What is the band gap of MnAs3H4S6N? It is 2.08 eV.

$E_g$(CoC2(SN)2) = 3.2 eV.

Consider BaSrTa2(NO2)2, which has a band gap of about 1.95 eV.

$E_g$(C20H6F12N2S2) = 2.91 eV.

What is the band gap of trinickel nitride? It has none, as it is a metal.

Na3C3N3O3 is known to have a band gap of 5.06 eV.